Al₂Cu has no band gap: it is a metal. Al₂Sc is a metallic conductor, and has no band gap. LaAl₃Pd₂ is a metal (E_g = 0 eV). MnAl₃ is a metallic conductor, and has no band gap. MoAl₃ is a metal, with no band gap. Another example is AgAlS₂, with a band gap of 3.13 eV.